Some typical values of the band gap are 1.65 eV for CuGa0.95In0.05Se2, 1.4 eV for AgGa0.5In0.5Se2, 0.7 eV for In3As2P and 0.5 eV for Ga0.75In0.25Sb.